Ag₃AsO₄'s forbidden gap is about 1.55 eV.

Ga2.25As0.75Se2.25 is a semiconductor. Its forbidden gap is 1.7 eV.

E_g(KSnAsS₅) = 2.11 eV.

UAs₂ is a metal (E_g = 0 eV).

UAsS is a metal, with no forbidden gap.

The conduction band of In0.821Ga0.179As lies 0.54 eV above its valence band.

AsP has a 0.23 eV forbidden gap.

The conduction band of AgCdAsS₃ lies around 2.2 eV above its valence band.

The accepted value for the forbidden gap of RuPAs is approximately 0.8 eV.

With a forbidden gap of about 0.3 eV, As is a narrow-gap material.